Cd0.89Mn0.11Te is a semiconductor with a gap of around 1.75 eV. In2Cu0.9AgTe4 and Cs2TeBr4I2 have gaps of 0.89 and 1.73 eV, respectively. NbTe2 has no gap: it is a metal. The conduction band of RbCuTeS3 lies 1.95 eV above its valence band. TaTe2 has no gap: it is a metal. It takes 0.65 eV to lift an electron across the gap of Pu2TeO2. It takes 0.9 eV to lift an electron across the gap of CuTlTe2. CuTeI has a wider gap (1.4 eV) than Bi2TeSe2 (0.25 eV).